Table 4. Energy gap of some solids
Material	Eg (eV)
SnB₂O₃F₂	5.1
HgSO₄	4.13
Li₂MnO₃	2.17
EuCu₃Fe₄O₁₂	0.12